For cadmium aluminum sulfide (CdAl2S4), the band gap is about 4.2 eV.

URu2Al10 is a metallic conductor, and has no band gap.

For yttrium scandium aluminum garnet, E_g = 6.0 eV.

Silver aluminium telluride (AgAlTe2) is a semiconductor with a band gap of 2.27 eV.

The band gap of CePdAl3 is 0 eV, as it is metallic.

The conduction band of Al0.8Ga0.2Sb lies around 1.49 eV above its valence band.